## AlNi (Pm-3m, (110) face): Inward relaxation of the top-layer Ni rows on the clean NiAl(110) surface, as a percentage of the bulk (110) layer spacing (positive means contracted toward the bulk)
Experimental results
value: 4 %

## C (Fd-3m): Share of ion-implanted Li atoms that occupy tetrahedral interstitial sites in diamond rather than replacing carbon, uncertainty 5 percentage points, unchanged for implantation between 100 and 900 K
Experimental results
value: 40 %

## Mo3Os (Pm-3n, polycrystal): Relative increase of the cubic lattice constant of Mo3Os (positive = expansion, from 4.968 Å) after a fast-neutron fluence of 4.9e19 n/cm2 (E > 1 MeV), which creates heavy Mo/Os antisite disorder together with other radiation defects, so it is not the effect of antisites alone
Experimental results
value: 0.16 %

## Zr (P63/mmc, 1147 K): Drop in electrical resistivity when Zr transforms from hcp (alpha) to bcc (beta) on heating through 1147 K, as a percentage of the hcp value (positive means bcc is lower)
Experimental results
value: 17 %

## Fe(SbS2)2 (Pnma): Lengthening of the short apical Sb1-S4 bond (2.486 A at ambient pressure) between 0 and 7.41 GPa hydrostatic pressure; positive means longer
Experimental results
value: 1.82 %

## Sm (R-3m): Expansion of the atomic radius of Sm in the top monolayer of the reconstructed Sm(0001) surface relative to the bulk (positive = larger)
Experimental results
value: 22 %

## Bi (R-3m, (10-11) face, 113 K): Relaxation of the spacing between atomic layers 2 and 3 at the clean Bi (10-11) surface (rhombohedral (100), terminated by the short spacing), as a percentage of the bulk long spacing of 1.98 A; positive is an expansion; uncertainty 1.5 points
Experimental results
value: 15 %

## Si (Ia-3): Increase in volume when rhombohedral R8 silicon (Si-XII) turns into BC8 silicon (Si-III) as the pressure is lowered to about 2 GPa (positive: BC8 has the larger volume)
Experimental results
value: 2.1 %

## Ba(FeAs)2 (I4/mmm, film, 295 K): Approximate relative change of the c lattice constant at room temperature when 44% of the Ba is replaced by La, against undoped BaFe2As2 (negative means contraction)
Experimental results
value: -3.5 %

## CsCl (Pm-3m): Increase in sample length when CsCl changes from the CsCl-type to the rocksalt structure on heating, at about 475 degC and ambient pressure (positive means rocksalt is larger; equal to 17.1% in volume)
Experimental results
value: 5.4 %

## Al2SiO5 (Pnma): Approximate shortening of the longest Al-O bond (Al1-OD, 1.954 Å) of sillimanite's AlO6 octahedron between 1 bar and 7.66 GPa of hydrostatic pressure; positive means shorter
Experimental results
value: 3.4 %

## Ni2P (P-62m, powder): Greatest decrease in unit-cell volume of hexagonal (Ni1-xCox)2P relative to Ni2P, across the solid solution made at 800 °C, which extends to about x = 0.75 (positive means the cell shrinks)
Experimental results
value: 2.3 %